Na3C3N3O3 possesses a forbidden gap of around 5.06 eV.

E_g(SrO) = 5.8 eV.

It takes approximately 5.6 eV to lift an electron across the forbidden gap of Y2O3.

Consider TbV2BiO8, which has a forbidden gap of 2.62 eV.

Cs2O possesses a forbidden gap of 2.0 eV.

The forbidden gap in ThSO amounts to 2.22 eV.